Table 5. Band gap of some solids
Material	$E_g$ (eV)
Ca₂BN₂Cl	3.99
Ba0.928Ca0.072Si2	1.17
CaIn₂S₄	1.98
CaAl₂S₄	4.63
Ca₃WO₆	3.6
Ca₅In₂Sb₆	0.64